Measured properties

## SiC (P63mc, 4-layer polytype, along c, 300 K)
Measured results
linear thermal expansion coefficient: 2.494 10⁻⁶/K

## Co0.3Ni0.7Zr2 (I4/mcm, in the basal plane, 303 to 573 K)
Measured results
linear thermal expansion coefficient: 14.4 10⁻⁶/K

## ReO3 (Pm-3m, 295 K)
Measured results
linear thermal expansion coefficient: 0.8 10⁻⁶/K

## Nb (Im-3m, 298 K)
Measured results
linear thermal expansion coefficient: 7.3 10⁻⁶/K